TiRh3
Forbidden gap: 0 eV

rhodium ditelluride (RhTe2)
Forbidden gap: 0 eV

RhY3
Forbidden gap: 0 eV

Bi3Rh
Forbidden gap: 0 eV

LiRh
Forbidden gap: 0 eV

Ce5Rh4
Forbidden gap: 0 eV

RhW
Forbidden gap: 0 eV

CuRh2S4
Forbidden gap: 0 eV

RhSeCl
Forbidden gap: 1.4 eV

Rh2Te
Forbidden gap: 0 eV